Values from experiment

formula	unit cell (experimental)
Sn4OF6 (P212121)	b = 10.681 Å
C12H25NO5 (P1, 120 K)	8.26 Å³ per atom
H5C5BrNCl (Pca21, 297 K)	a = 14.274 Å, b = 4.44 Å, c = 10.581 Å, 12.89 Å³ per atom
Nd2SeO2 (P-3m1)	a = 3.975 Å, c = 6.985 Å, 19.12 Å³ per atom